composition, source, value [times the unstrained mobility]
"WS2 (P63/mmc, film, 1 layer, 295 K): Ratio of the electron field-effect mobility of monolayer WS2 transistors at 0.3% applied biaxial in-plane tensile strain to that with no applied strain, at room temperature (mean of 48 devices at 5 V gate overdrive, ±0.5; above 1 means tension raises the mobility)", measured, 2.3